LuCu₂Si₂ has no band gap: it is a metal. For Lu₂SO₂, the band gap is about 4.48 eV. For Lu₃Ga₅O₁₂, the band gap is 5.53 eV. What is the band gap of LuGa₅Co? It has none, as it is a metal.